Li0.5Zn0.5Ge1.5Ga0.5N3's bandgap is 3.27 eV. Cs3ZnI5 (Eg = 4.33 eV) is a wide-gap material. What is the bandgap of Zn2InGaO5? It is about 3.23 eV. Consider Sr(ZnN)2, which has a bandgap of 1.6 eV. Zn0.97Cd0.03Se possesses a bandgap of approximately 2.66 eV. CeZn3P3 possesses a bandgap of 0.37 eV. The bandgap is 3.63 eV in SrZnGeS4, against 3.5 eV in zinc aluminum selenide. HfZn2 is a metallic conductor, and has no bandgap. Zinc selenogallate (ZnGa2Se4) is known to have a bandgap of 2.2 eV.